When NdCuSn (P63mc, the largest moment in a sine-wave modulation, at a low temperature, by neutron diffraction, on a powder, for Nd) is measured, the ordered moment is 2.2 μB.

Researchers measured Co2Cr0.6Fe0.4Al (Fm-3m, L2_1 Heusler, partly disordered, for Fe) and found that its ordered moment is 2.64 μB.

When RuP3SiO11 (R-3c, powder, trigonal honeycomb framework, for Ru, 0.08 K) is measured, the ordered moment is 0.35 μB.

When UPt2Si2 (P4/nmm, tetragonal CaBe2Ge2-type, for U, 2.3 K) is measured, the ordered moment is 1.93 μB.

When Mn3IrSi (P213, powder, for Mn, 10 K) is measured, the ordered moment is 2.97 μB.

When Ba2LaRuO6 (P-1, powder, for Ru) is measured, the ordered moment is 1.96 μB.

Researchers measured TbNi4B (P6/mmm, powder, for Tb, 1.6 K) and found that its ordered moment is 5.7 μB.

When Cr2Si2Te6 (R-3, rhombohedral van der Waals layered, for Cr, 2 K) is measured, the ordered moment is 2.8 μB.

Researchers measured Fe3P (I-4, for Fe) and found that its ordered moment is 2.12 μB.

When Mn2RhSn (I-4m2, powder, inverse tetragonal Heusler, for Mn, 1.8 K) is measured, the ordered moment is 3.47 μB.

When Sr2NiMoO6 (I4/m, at 20 K, by neutron diffraction, on a powder, for Ni) is measured, the ordered moment is 1.88 μB.

Researchers measured CeFeAsO (Cmme, powder, for Ce) and found that its ordered moment is 0.83 μB.

Researchers measured Sr2NiO2Cu2Se2 (I4/mmm, powder, for Ni, 5 K) and found that its ordered moment is 1.31 μB.

Researchers measured LaCo4Ga (P6/mmm, for Co, 293 K) and found that its ordered moment is 0.6 μB.

When Sr2Mn3As2O2 (I4/mmm, for Mn in the Mn₂As₂ layers, at 4 K, by neutron diffraction, for Mn) is measured, the ordered moment is 3.4 μB.

Researchers measured Ho2Ru2O7 (Fd-3m, give or take 0.2, with the Ho moments not yet ordered, at 20 K, by neutron diffraction, on a powder, for Ru) and found that its ordered moment is 1.2 μB.

Researchers measured YMn6Ge6 (P6/mmm, for Mn, 2 K) and found that its ordered moment is 1.98 μB.

When HoIn3 (Pm-3m, for Ho) is measured, the ordered moment is 9 μB.

When YMn6Sn6 (P6/mmm, for Mn, 3 K) is measured, the ordered moment is 2.26 μB.

Researchers measured CsCoO2 (Cmce, powder, for Co, 300 K) and found that its ordered moment is 2.628 μB.

When Nd2Ir2O7 (Fd-3m, at 1.8 K, by neutron diffraction, on a powder, for Ir) is measured, the ordered moment is 0.34 μB.

Researchers measured HoTiGe (P4/nmm, powder, for Ho, 2 K) and found that its ordered moment is 10 μB.

When Pr2Fe2Se2O3 (I4/mmm, at 1.5 K, by neutron diffraction, on a powder, for Fe) is measured, the ordered moment is 3.36 μB.

Researchers measured Mn3GaC (Pm-3m, for Mn) and found that its ordered moment is 1.8 μB.

When UGa3 (Pm-3m, for U) is measured, the ordered moment is 0.7 μB.

Researchers measured AlVCo2 (Pm-3m, 18 nm, for Co, 20 K) and found that its ordered moment is 0.69 μB.

Researchers measured Co2Ti0.4Nb0.6Al (Fm-3m, for Co) and found that its ordered moment is 0.77 μB.

Researchers measured Fe3N1.098 (P6322, for Fe) and found that its ordered moment is 1.8 μB.

Researchers measured FeMo2S4 (Cc, at a low temperature, by neutron diffraction, on a powder, for Fe) and found that its ordered moment is 3.16 μB.

When Mn3NiN (Pm-3m, powder, for Mn, 10 K) is measured, the ordered moment is 2.89 μB.

When CeMnAsO (P4/nmm, at 2 K, by neutron diffraction, on a powder, for Mn) is measured, the ordered moment is 3.32 μB.

When AgCuVO4 (Pnma, powder, for Cu, 0.13 K) is measured, the ordered moment is 0.13 μB.